E_g(stannous bromide) = 3.4 eV.

Take the gap of Sb4Br2O5 to be around 3.4 eV.

The accepted value for the gap of Cs2TiBr2I4 is approximately 1.04 eV.

The gap is 1.7 eV in Re6S8Br2, against 0.95 eV in Cs2AgTlBr6.

How wide is the gap in strontium bromoiodide (SrIBr)? It's around 5.7 eV.

The gap of CsPbBr1.2Cl1.8 is around 2.65 eV.

The gap in Cs2SnI3Br3 amounts to 1.43 eV.

Potassium bromide (KBr) has a 7.4 eV gap.

Consider AsSBr, which has a gap of about 2.5 eV.